Reported measurements

- Li3NbO4 (I-43m, polycrystal): static permittivity (experimental) 15.8
- SmScO3 (Pnma): static permittivity (experimental) 24
- AlAs (F-43m, 300 K): static permittivity (experimental) 10.06
- Mg0.99Co0.01MoO4 (C2/m, 94% dense): static permittivity (experimental) 6.94
- KNbO3 (Amm2, along a): static permittivity (experimental) 985
- LiF (Fm-3m): static permittivity (experimental) 8.9
- SnO2 (P42/mnm, in the basal plane): static permittivity (experimental) 14
- YVO4 (I41/amd, polycrystal): static permittivity (experimental) 11.03